Nb8Cu2O21 ($E_g$ = 1.65 eV) is a semiconductor. For Cu3AsSe4 (I-42m), the band gap is approximately 0.88 eV. CuPb13Sb7S24 is known to have a band gap of approximately 1.44 eV. Cu0.675Ga0.62Ge0.365S2 is a semiconductor whose band gap is 2.24 eV. SrCu2Sb2 is a metallic conductor, and has no band gap. Copper diselenide is a metallic conductor, and has no band gap.